Ti0.9532V0.0468O2
Band gap: 3.12 eV

V₄O₇
Band gap: 0.15 eV

BiMnVO₅
Band gap: 1.8 eV

Bi0.5Y0.5VO4
Band gap: 2.7 eV